Experiments find that MnC6O4N18H18Cl2 (P3, 296 K) has a unit cell of a = 9.52 Å, c = 6.16 Å, 9.9 Å³ per atom. Experiments find that Ba2ScUO6 (Fm-3m) has a unit cell of a = 8.49 Å. Experiments find that Na3FeO3 (P21/c) has a unit cell of 13.7 Å³ per atom. Experiments find that TbAu3Al7 (R-3c, 295 K) has a unit cell of a = 8.03 Å. Experiment gives In9Se14 (P63/m, 100 K) a unit cell of a = 12.88 Å, c = 11.78 Å, 36.8 Å³ per atom. Experiment gives NaH0.7F0.3 (Fm-3m, 300 K) a unit cell of a = 4.78 Å. Experiments find that Na3MnPCO7 (P21/m) has a unit cell of 12.0 Å³ per atom. Experiment gives LaMg6Ga6S16 (P-6, hexagonal, 297 K) a unit cell of a = 16.72 Å, c = 7.41 Å.